Zn5CdSe6's bandgap is 2.43 eV. $E_g$(ZnSe0.5Te0.5) = 2.3 eV.